| Compound | Band gap (eV) |
|---|---|
| Cs2SnBr4.25Cl1.75 | 3.33 |
| CsSnI2Br | 1.4 |